Ca3FeRhO6 (R-3c, at room temperature, by Mössbauer spectroscopy, on a powder, for Fe) by measurement -> quadrupole splitting 1.2 mm/s